[measured] Mn0.38Pb0.43Bi2.19Te4 (R-3m): unit cell = a = 4.39 Å, c = 41.33 Å
[measured] Na2O (Fm-3m, 295 K): unit cell = a = 5.55 Å
[measured] C11H8N (P21/c, 120 K): unit cell = 10.3 Å³ per atom
[measured] CePdCd (P-62m): unit cell = c = 4.06 Å
[measured] ErFeO3 (Pnma, powder, 295 K): unit cell = a = 5.59 Å, b = 7.6 Å, c = 5.27 Å
[measured] UGa5Co (P4/mmm): unit cell = a = 4.23 Å, c = 6.72 Å, 17.2 Å³ per atom
[measured] GdH18C3S3O18F9 (P63/m, 80 K): unit cell = a = 13.78 Å, c = 7.31 Å, 11.6 Å³ per atom
[measured] NaC2N3 (P21/c, 295 K): unit cell = 12.5 Å³ per atom
[measured] NbSe2Br2 (C2/m, 293 K): unit cell = a = 6.66 Å, b = 11.68 Å, c = 7.08 Å
[measured] WO2.58F0.42 (Pm-3m): unit cell = a = 3.81 Å
[measured] SmCu0.46In1.54 (P63/mmc): unit cell = a = 4.75 Å, c = 7.45 Å
[measured] TiO2 (I41/amd, nanostructure): unit cell = a = 3.79 Å, c = 9.51 Å
[measured] Na3Zn4As3H12O19 (R3c, 298 K): unit cell = a = 10.95 Å, c = 26.71 Å, 11.3 Å³ per atom
[measured] NdFe3B4O12 (R32): unit cell = a = 9.58 Å, c = 7.61 Å, 10.1 Å³ per atom
[measured] Ni0.78Au0.22 (Fm-3m, nanostructure): unit cell = a = 3.67 Å
[measured] LiFeCr4O8 (F-43m, ceramic, A-site ordered cubic spinel, 300 K): unit cell = a = 8.28 Å
[measured] KLi3Zr2Si12O30 (P6/mcc): unit cell = a = 10.12 Å, c = 14.32 Å, 13.2 Å³ per atom
[measured] CaPdF6 (R-3): unit cell = a = 5.19 Å, c = 14.59 Å, 14.2 Å³ per atom
[measured] BaAl2Ge2 (I4/mmm): unit cell = a = 4.18 Å, c = 13.45 Å, 23.6 Å³ per atom
[measured] C14H20CuF12N2O2 (P2/c, 295 K): unit cell = b = 7.08 Å
[measured] Rb4B9Se9 (P-1): unit cell = 24.8 Å³ per atom
[measured] TiCr2 (P63/mmc): unit cell = a = 4.93 Å, c = 16.01 Å, 14.1 Å³ per atom
[measured] Zn0.99Na0.01O (P63mc, film): unit cell = a = 3.24 Å, c = 5.19 Å
[measured] NaHoGeO4 (Pnma, polycrystal, 295 K): unit cell = a = 11.42 Å, b = 6.45 Å, c = 5.27 Å